La3WO6Cl3 is a wide-gap material with a bandgap of 3.84 eV. The accepted value for the bandgap of Cs3Bi2Br6.75Cl2.25 is 2.67 eV. Cs2SnCl4.86Br1.14 has a 4.03 eV bandgap. Cs4PbCl6's bandgap is approximately 4.37 eV. The valence and conduction bands of nickelous chloride are separated by about 4.7 eV. E_g(bismuth sulfochloride) = 1.89 eV.